For Tl4Sn5S12, the band gap is 1.51 eV.

With a band gap of about 1.71 eV, SnS1.25Se0.75 is a semiconductor.